| Material | Band-gap energy (eV) |
|---|---|
| AgSbO₃ (ilmenite) | 2.4 |
| Zr₅Sb₃ | 0 |
| NaSb₃F₁₀ | 5.0 |
| Y₂InSbO₇ | 2.62 |